As measured, BaGa2GeS6 (R3) is found to have a nanoindentation hardness of 4.99 GPa.
As measured, Ti0.35V0.65C (Fm-3m, load 0.006 N) is found to have a nanoindentation hardness of 33.1 GPa.
TbPO4 (I41/amd, polycrystal) was studied experimentally, and its nanoindentation hardness equals 5.7 GPa.
TiSi2 (Fddd, polycrystal, load 0.05 N) was studied experimentally, and its nanoindentation hardness equals 10.7 GPa.